Measurements on UAsSe (P4/nmm) yield a unit cell of a = 3.981 Å, c = 8.371 Å, 22.11 Å³ per atom.
By experiment, one obtains for C2H8O5N (P-1, 150 K) a unit cell of 8.25 Å³ per atom.
By experiment, one obtains for MoI2 (Cmce) a unit cell of a = 15.803 Å, b = 12.562 Å, c = 12.562 Å, 34.64 Å³ per atom.
Measurements on CsUCuSe3 (Cmcm, 153 K) yield a unit cell of a = 4.144 Å, b = 15.786 Å, c = 10.719 Å, 29.22 Å³ per atom.
Measurements on Te2Pt (P-3m1) yield a unit cell of a = 4.026 Å, c = 5.221 Å, 24.43 Å³ per atom.
By experiment, one obtains for Ca2SnO4 (Pbam) a unit cell of a = 5.754 Å, b = 9.702 Å, c = 3.266 Å, 13.02 Å³ per atom.
By experiment, one obtains for K2U7O22 (Pbam) a unit cell of a = 6.945 Å, b = 19.533 Å, c = 7.215 Å, 15.79 Å³ per atom.
Measurements on YH2 (Fm-3m) yield a unit cell of a = 5.199 Å, 11.71 Å³ per atom.